It takes 2.2 eV to lift an electron across the forbidden gap of ferric titanate (Fe2TiO5). Take the forbidden gap of Ti0.99Sn0.01O2 to be 3.32 eV. Zinc metatitanate (ZnTiO3) is characterized by a forbidden gap of 3.1 eV. For Ti0.2Ta0.8S2, the forbidden gap is zero. Consider TiSnO3, which has a forbidden gap of 1.82 eV. E_g(Ca0.98Mg0.02TiO3) = 3.44 eV. Consider Ti0.9688V0.0312O2, which has a forbidden gap of approximately 3.22 eV. KLaTiO4 (E_g = 4.09 eV) is a wide-gap material. The valence and conduction bands of TiO2 (rutile) are separated by 3.0 eV. Titanium trialuminide (TiAl3) is a metal, with no forbidden gap.